Bandgap
- Ba₂As₂Se₅: 1.45 eV
- InAs0.66P0.34: 0.7 eV